Reported measurements

formula & method & unit cell \\
\hline
PbWO4 (I41/a, 1 K) & experiment & a = 5.456 Å, c = 11.992 Å, 14.87 Å³ per atom \\
Ba2YbRuO6 (Fm-3m, powder, 100 K) & experiment & a = 8.275 Å \\
FeSi2 (Cmce, powder, beta, orthorhombic, Cmce setting) & experiment & a = 9.877 Å, b = 7.814 Å, c = 7.83 Å \\
C10H9NO4 (P-1, 296 K) & experiment & 9.98 Å³ per atom \\
Sb (Cmce, film, 1 layer, 295 K) & experiment & a = 4.29 Å \\
Ni24Pt76 (Fm-3m) & experiment & a = 3.84 Å \\
SrPtSn (Pnma, powder) & experiment & a = 7.642 Å, b = 4.707 Å, c = 7.996 Å \\
In1.92W0.08O3 (Ia-3, film) & experiment & a = 10.15 Å \\
KAlH4 (I41/a) & experiment & a = 5.442 Å, c = 12.661 Å, 15.62 Å³ per atom \\
LiY(WO4)2 (P2/c, 300 K) & experiment & a = 5.004 Å \\
CoRe2O6 (P42/mnm, 295 K) & experiment & a = 4.741 Å, c = 2.847 Å \\
Ce4Si4O3.36N6.82Cl0.82 (P213, powder, cubic low-pressure phase) & experiment & a = 10.425 Å \\